LuIn3
Band gap: 0 eV

Li3InP2
Band gap: 1.99 eV

InAs0.66P0.34
Band gap: 0.7 eV

In0.8Ga1.2HgSe4
Band gap: 1.89 eV

InSb
Band gap: 0.17 eV

In2Te3
Band gap: 1.0 eV

CsInSn2S6
Band gap: 2.47 eV

InP
Band gap: 1.35 eV

Ba2BiInS5
Band gap: 1.55 eV

CuInS0.4Se1.6
Band gap: 0.99 eV